With a band gap of 3.3 eV, Ba2CdTeO6 is a wide-gap material.

$E_g$(SrCdSnS4) = 2.05 eV.

The band gap of CdAs2 is around 1.0 eV.

The valence and conduction bands of CdLa2S4 are separated by 2.6 eV.

ZnCd3O4 exhibits a band gap of approximately 2.8 eV.

Cd has a band gap of 0 eV. It is a metal.

Ba2Cd(BO2)6 has a wider band gap (4.59 eV) than CdO (0.84 eV).

Another example is Li2CdGeSe4, with a band gap of 2.5 eV.

The valence and conduction bands of Ca2CdP2 are separated by around 1.98 eV.